Laboratory data

## Cu (Fm-3m): Coefficient of P squared in a quadratic fit of copper's melting temperature against pressure P, from ambient pressure to 16 GPa (negative means the melting curve flattens as pressure rises)
Measured results
value: -0.61 K/GPa^2